Sr₂FeGe₂S₆O
Band gap: 2.24 eV

NaSn0.5Fe0.5S2
Band gap: 1.5 eV

FeGa2.724Al0.276
Band gap: 0.42 eV

triiron aluminide (Fe₃Al)
Band gap: 0 eV

FePSe₃
Band gap: 1.3 eV

Co0.6Zn0.4Fe2O4
Band gap: 1.32 eV